Table 8. Band gap of some solids
Material	E_g (eV)
Hf₃Ge	0
BaPt₄Ge₁₂	0